Cs3Bi0.8Sb1.2Br9 exhibits an energy gap of 2.45 eV. With an energy gap of about 2.68 eV, TlBr is a semiconductor. LaOBr has a wider energy gap (5.35 eV) than Cs2SnI3.18Br2.82 (1.52 eV). For BiI0.3Br0.7, the energy gap is approximately 0.2 eV. The valence and conduction bands of PbBiO2Br are separated by 2.47 eV.